It takes approximately 2.02 eV to lift an electron across the bandgap of Cs2FeP2Se6.

LaFe4Sb12 is a metal (Eg = 0 eV).

Another example is FeP4, with a bandgap of 0.32 eV.

SrFe4As12 has a bandgap of 0 eV. It is a metal.

For CeFeGe3, the bandgap is zero.

Y2Fe14B has no bandgap: it is a metal.